Cs2NaLa0.995Ce0.005Br6 is characterized by a bandgap of 5.95 eV.

Take the bandgap of tin dibromide (SnBr2) to be approximately 3.4 eV.